| Material | Bandgap (eV) |
|---|---|
| Pb0.91Ge0.09Se | 0.28 |
| AgPbBiTe₃ | 0.28 |
| Cu₂PbO₂ | 1.7 |
| PbTe0.5Se0.35S0.15 | 0.33 |
| TlPbI₃ | 2.3 |
| Sr1.3Pb0.7GeSe4 | 1.65 |
| Pb₅Sb₈S₁₇ | 1.5 |
| NbPbS₃ | 0 |
| Pb | 0 |
| CsPbBr1.5Cl1.5 | 2.72 |